The bandgap of CeRhSn is 0 eV, as it is metallic.

Ce3Sn7 is metallic, so its bandgap is 0 eV.

CeAl3Ni2 is a metallic conductor, and has no bandgap.

CePtSi2 is metallic, so its bandgap is 0 eV.